Table 2. Band-gap energy of some solids
Material	Eg (eV)
Cd0.95Mn0.05Te	1.66
MnZnTe2	2.0